Reported measurements

Ca0.9988Sr0.0012CO3 (Pnma) | experimental | elastic constant C22 176 GPa